Laboratory data

Experiments find that GeTe (R3m, ceramic, rhombohedral, 300 K) has a Young's modulus of 58.5 GPa.
Experiment gives Cu3Sn (Pmmn) a Young's modulus of 123.2 GPa.
Experiment gives TaC (Fm-3m) a Young's modulus of 487 GPa.
Experiment gives Co2MoB4 (Immm) a Young's modulus of 420 GPa.
Experiments find that Ti5Si3 (P63/mcm, polycrystal) has a Young's modulus of 235 GPa.
Experiment gives Fe0.971Ni0.029 (Im-3m) a Young's modulus of 205 GPa.
Experiment gives Ag3Sn (Pmmn) a Young's modulus of 78.9 GPa.
Experiments find that Li (Im-3m) has a Young's modulus of 7.82 GPa.
Experiment gives Sm2O3 (C2/m, polycrystal) a Young's modulus of 145 GPa.
Experiment gives Ag2S0.95Se0.05 (P21/c) a Young's modulus of 25.6 GPa.
Experiments find that ZrN (Fm-3m, polycrystal) has a Young's modulus of 392 GPa.
Experiment gives ThO2 (Fm-3m, polycrystal, 298 K) a Young's modulus of 261 GPa.
Experiment gives TiSi (Pnma, polycrystal) a Young's modulus of 255 GPa.
Experiment gives CuFeS2 (I-42d, ceramic, tetragonal chalcopyrite, 300 K) a Young's modulus of 69.9 GPa.
Experiment gives Ti0.77Nb0.23C (Fm-3m) a Young's modulus of 485 GPa.
Experiment gives Ti2V2C3N (Fm-3m) a Young's modulus of 450 GPa.
Experiment gives Ti0.848Hf0.152 (P63/mmc) a Young's modulus of 109.5 GPa.
Experiments find that Fe0.548Ni0.452 (Fm-3m) has a Young's modulus of 149 GPa.
Experiments find that Ga2Se3 (F-43m) has a Young's modulus of 60.5 GPa.
Experiment gives Ti0.9056In0.0944 (P63/mmc) a Young's modulus of 124.4 GPa.
Experiments find that Hf2.055Ni2Sn0.945 (P42/mnm, 94.4% dense, 295 K) has a Young's modulus of 195 GPa.
Experiment gives Lu (P63/mmc) a Young's modulus of 68.6 GPa.
Experiment gives La2Zr2O7 (Fd-3m, polycrystal, 95.5% dense) a Young's modulus of 236.2 GPa.
Experiments find that LaNi5 (P6/mmm, 0 K) has a Young's modulus of 162.8 GPa.
Experiments find that In4Se3 (Pnnm) has a Young's modulus of 47 GPa.
Experiment gives Bi(SbTe2)3 (R-3m) a Young's modulus of 52 GPa.
Experiment gives Gd2Zr2O7 (Fm-3m, 98.25% dense) a Young's modulus of 191.8 GPa.
Experiments find that Sc2O3 (Ia-3, polycrystal, 99.8% dense) has a Young's modulus of 228 GPa.
Experiments find that Cu3Sn (Pmmn, polycrystal) has a Young's modulus of 143 GPa.
Experiments find that Tm2O3 (Ia-3) has a Young's modulus of 179.2 GPa.
Experiments find that Sb2Te3 (R-3m, polycrystal, 300 K) has a Young's modulus of 45 GPa.
Experiments find that BaNb2Bi2O9 (I4/mmm, polycrystal, 96% dense) has a Young's modulus of 107.7 GPa.